Band gap
- Cs2HgGe3S8: 3.27 eV
- Hg0.8Cd0.2Te: 0.17 eV
- Cs2Hg3S4: 2.81 eV
- Hg4BiS2Cl5: 2.52 eV
- CaHg: 0 eV
- CsHgYSe3: 2.54 eV
- KHgC4: 0 eV
- HgEuGeSe4: 1.97 eV
- Tl2Hg3Te4: 0.9 eV
- CsHgSbSe3: 1.65 eV